Energy gap
- indium(III) arsenide (InAs): 0.36 eV
- Tl₃AsS₄: 1.8 eV
- SrPtAs: 0 eV
- BaRu₂As₂: 0 eV
- Ba2As1.25Sb0.75S5: 1.82 eV
- In₃GaAs₄: 0.57 eV